Consider Li0.95Zn0.05Ge1.95Ga0.05N3, which has a bandgap of 3.81 eV. LiZnN is characterized by a bandgap of around 1.98 eV. Take the bandgap of Mg0.27Zn0.73O to be about 3.92 eV. The conduction band of ZnSb lies 0.56 eV above its valence band.